formula, source, heat capacity [J/(mol K)]
"U3Si2 (P4/mbm, ceramic, tetragonal U3Si2, 300 K)", measured, 149
"Pr2Rh2Ga (Cmce, orthorhombic ordered La2Ni3-type, 295 K)", measured, 128
"Cd (P63/mmc, 298.15 K)", measured, 26
"AgCl (Fm-3m, 298.15 K)", measured, 50.8
"MgSiO3 (Pnma, 300 K)", measured, 80.6
"ThO2 (Fm-3m, 298.15 K)", measured, 61.8
"KI (Fm-3m, 300 K)", measured, 52.8
"Nb0.75Al0.25 (Pm-3n, 300 K)", measured, 23.72
"Mg2SiO4 (Pnma, olivine, 298 K)", measured, 118.6
"PbMoO4 (I41/a, 298.15 K)", measured, 119
"Ca4LaB3O10 (Cm, 300 K)", measured, 308.3
"KHF2 (I4/mcm, 298.15 K)", measured, 76.96